Table 5. Band gap of some solids
Material	$E_g$ (eV)
Mo8Ga41	0
Tc3Mo	0
Mo6S8Tb	0
Dy2Mo2O7	0.17